Table 4. Forbidden gap of some solids
Material	$E_g$ (eV)
Gd2SeO2	3.6
Ce2O3	2.4
Li0.062Ni0.938O	3.89
C4H10N2O4	5.1
CrNbO4	2.39
Co(IO3)2	3.7
Gd3Ga3Al2O12	5.96
Yb2O3	4.9
BaIn2O4	2.8
Ca0.95Mn0.05MoO4	3.76